Table 3. Band gap of some solids
Material	$E_g$ (eV)
UAuCu4	0
AuZn	0
Au5Al2	0
purple gold (AuAl2)	0
AuTl	0
K2Au4CdS4	2.79
LuCo3B2	0
tricobalt boride (Co3B)	0
Ba2B5O9Cl	6.56
BTa2	0